BaCeCuS3 possesses a band gap of 1.8 eV. Ba2SrSc2Cu2S2O5 ($E_g$ = 3.12 eV) is a wide-gap material. The band gap of BaMg3SiN4 is 4.0 eV. For barium zirconate, the band gap is 5.3 eV. What is the band gap of BaFe4As12? It has none, as it is a metal. BaHf0.331Zr0.669S3 has a 1.88 eV band gap.